Going from rubidium hexaiodotellurate(IV) to aluminum telluride, the band gap rises from 1.43 eV to 2.5 eV.

Mn(BiTe2)2's band gap is 0.17 eV.

ZrGeTe4's band gap is 0.5 eV.

The conduction band of Ag2GeTe3 lies 0.25 eV above its valence band.

Chromium(II) telluride is a metallic conductor, and has no band gap.